Consider SmTaO4, which has a band gap of about 3.68 eV. BaSrTa2(NO2)2 is characterized by a band gap of 1.95 eV. TaAl3 is a metallic conductor, and has no band gap. Another example is BaTa2O6, with a band gap of 4.1 eV. SrBi2Ta2O9 has a band gap of approximately 4.0 eV. Ta3Pd3Te14 is a metal, with no band gap.